{"formula": "Ga2O3 (C2/m, film, beta, monoclinic, optical transmittance)", "source": "lab-measured", "band gap [eV]": 4.91}
{"formula": "GaSe (P63/mmc, optical absorption, 295 K)", "source": "lab-measured", "band gap [eV]": 1.98}
{"formula": "Sn0.965Cu0.035O2 (P42/mnm, film, optical transmission)", "source": "lab-measured", "band gap [eV]": 3.5}
{"formula": "Hg2GeTe4 (I-4, polycrystal, Goldsmid-Sharp estimate from the measured Seebeck maximum (near 160 degC))", "source": "lab-measured", "band gap [eV]": 0.4}
{"formula": "MnTe (P63/mmc, film, hexagonal NiAs-type (alpha-MnTe), optical transmission, 300 K)", "source": "lab-measured", "band gap [eV]": 1.46}
{"formula": "SiC (R3m, the lowest indirect exciton gap, at an unstated temperature)", "source": "lab-measured", "band gap [eV]": 2.73}
{"formula": "GaSb0.904Bi0.096 (F-43m, film, Band-edge photoluminescence, 15 K)", "source": "lab-measured", "band gap [eV]": 0.49}
{"formula": "In2Se3 (R3m, alpha, 3R rhombohedral, UV-vis absorption)", "source": "lab-measured", "band gap [eV]": 1.42}
{"formula": "Zn0.98Cr0.02O (P63mc, doped, wurtzite, UV-Vis diffuse reflectance)", "source": "lab-measured", "band gap [eV]": 3.18}
{"formula": "CeO2 (Fm-3m, film, UV-vis reflectance)", "source": "lab-measured", "band gap [eV]": 3.22}
{"formula": "NiI2 (R-3m, photocurrent spectroscopy, 7 K)", "source": "lab-measured", "band gap [eV]": 1.58}
{"formula": "Li2CdSnSe4 (Pna21, powder, diffuse reflectance)", "source": "lab-measured", "band gap [eV]": 2.2}
{"formula": "Cs2SnI3.18Br2.82 (Fm-3m, diffuse reflectance)", "source": "lab-measured", "band gap [eV]": 1.52}
{"formula": "GaSe0.316Te0.684 (P63/mmc, nanostructure, micro-photoluminescence peak, 295 K)", "source": "lab-measured", "band gap [eV]": 1.34}
{"formula": "TiO2 (I41/amd, film, anatase)", "source": "lab-measured", "band gap [eV]": 3.23}
{"formula": "LaF3 (P-3c1, at an unstated temperature)", "source": "lab-measured", "band gap [eV]": 11.2}
{"formula": "PbI2 (P-3m1, film, photoluminescence)", "source": "lab-measured", "band gap [eV]": 2.44}
{"formula": "Cd0.2595Hg0.7405Te (F-43m, two-photon magnetoabsorption, 7 K)", "source": "lab-measured", "band gap [eV]": 0.16}
{"formula": "Cu2V2O7 (C2/c, film, spectroscopic ellipsometry)", "source": "lab-measured", "band gap [eV]": 1.95}
{"formula": "CuGa0.27In0.73Se2 (I-42d, absorption edge from reflectance and transmittance)", "source": "lab-measured", "band gap [eV]": 1.18}
{"formula": "Bi2Se3 (R-3m, quintuple-layer structure, ARPES)", "source": "lab-measured", "band gap [eV]": 0.3}
{"formula": "In2O3 (R-3c, nanostructure, diffuse reflectance)", "source": "lab-measured", "band gap [eV]": 2.95}
{"formula": "Pb0.6Ge0.4Se (Fm-3m, optical absorption edge, 295 K)", "source": "lab-measured", "band gap [eV]": 0.4}
{"formula": "Ca3WO6 (P21/c, powder, diffuse reflectance)", "source": "lab-measured", "band gap [eV]": 3.6}